How wide is the energy gap in CrSBr? It's around 1.5 eV.

How wide is the energy gap in InGaS3? It's approximately 2.73 eV.

Sb2S3 is a semiconductor with an energy gap of 1.7 eV.

Consider C24H26N2O2S2, which has an energy gap of 2.74 eV.